PbVO₃Cl is a semiconductor. Its band gap is about 2.25 eV. The accepted value for the band gap of NaBi₃O₄Cl₂ is around 3.04 eV. The band gap is 3.09 eV in Ba₃Sc₂Cu₂Se₂O₅, against 1.75 eV in NiOOH. The band gap is 5.38 eV in Sr₂ScO₃F, against 3.5 eV in Ni(HO)₂. What is the band gap of Ni₂Mo₃O₈? It is around 1.7 eV. Y₃Al₅O₁₂ is an insulator whose band gap is around 6.5 eV. Ag₂ZrF₂(SeO₃)₂ is known to have a band gap of approximately 3.12 eV. Fe(IO₃)₃ is known to have a band gap of about 2.1 eV.